composition, source, unit cell
"CeSb0.836Bi0.164Te (P4/nmm, 298 K)", experimental, "a = 4.374 Å, c = 9.471 Å"